The conduction band of V3O5 lies 0.62 eV above its valence band. With a bandgap of about 4.05 eV, Bi7O5F11 is a wide-gap material. The bandgap is 3.5 eV in CaTiO3, against 3.4 eV in CaLa2Ti3O10.